Take the band gap of Sn4Se3S to be around 0.94 eV. Tl3NbS4 (Eg = 2.58 eV) is a semiconductor. It takes 2.56 eV to lift an electron across the band gap of LaSO. MgMo6S8 is a metal (Eg = 0 eV).